How wide is the energy gap in LiNb0.3Ta0.7O3? It's 4.09 eV. The energy gap of Ta₂Re₃ is 0 eV, as it is metallic. Take the energy gap of CaTa₂O₆ to be about 4.0 eV. The energy gap of Rb₆Ta₄S₂₅ is around 2.35 eV. Ta is a metal (Eg = 0 eV). For TaGe0.5Si1.5, the energy gap is zero. TaGe₂ is metallic, so its energy gap is 0 eV. Eg(GaTaO₄) = 4.61 eV. LiNb0.94Ta0.06O3 is a wide-gap material whose energy gap is about 3.87 eV. For Ta₃Au, the energy gap is zero.